For Sr₃Fe₂Cl₂O₅, the band gap is about 2.2 eV. E_g(SrLa₂Ti₃O₁₀) = 3.14 eV. SrCuO₂ has a band gap of 1.42 eV. Sr0.95Ti0.995Cu0.005O3's band gap is approximately 3.3 eV. For SrAuSi₃, the band gap is zero. The band gap in Sr₂CaMoO₆ amounts to 2.7 eV. SrTiO₃ is a wide-gap material with a band gap of 3.2 eV. Take the band gap of Sr2F2Bi0.667S2 to be 1.85 eV. Going from Sr₂MgMoO₆ to Sr₂TaInO₆, the band gap rises from 2.7 eV to 3.84 eV.